SrCuO₂ has a 1.42 eV band gap.

The band gap of Ti₂CuS₄ is 0 eV, as it is metallic.